LiLuF4 is an insulator. Its band gap is 11.0 eV.

The band gap is 5.1 eV in LiNiPO4, against 2.3 eV in Li2PtO3.

Another example is Li3CuO3, with a band gap of 0.88 eV.

The accepted value for the band gap of Li2CuMo2O8 is around 1.54 eV.

How wide is the band gap in Li2Ti6O13? It's 3.52 eV.

LiNb0.75Ta0.25O3 ($E_g$ = 4.1 eV) is a wide-gap material.

The band gap of Li2PbSiS4 (2.51 eV) is narrower than that of LiTaO3 (4.7 eV).

For LiLa3SnS7, $E_g$ = 2.4 eV.